Band-gap energy
- GdAlO3: 7.08 eV
- CeAl3: 0 eV